Gap
- strontium monoaluminate: 6.5 eV
- KAl0.33Te1.67O6: 2.05 eV
- Al0.8Ga0.2Sb: 1.49 eV
- lithium aluminum nitride (Li3AlN2): 4.4 eV
- AlGe2: 0 eV
- Al2La: 0 eV